The bandgap of GdRh3B is 0 eV, as it is metallic. For KBe2BO3F2, E_g = 8.43 eV. How wide is the bandgap in LiAlB14? It's about 1.82 eV. Holmium hexaboride (HoB6) has no bandgap: it is a metal. B12Sc is a metal, with no bandgap. Ta7Fe3B8 has no bandgap: it is a metal.